| Crystal | Band gap (eV) |
|---|---|
| AgLa3GeS7 | 2.5 |
| LaPt4Ge12 | 0 |
| Cu0.68Ga0.64Ge0.35S2 | 2.3 |
| CuLa3GeSe7 | 2.0 |
| Ge0.914Sn0.086 | 0.59 |
| FeGe | 0 |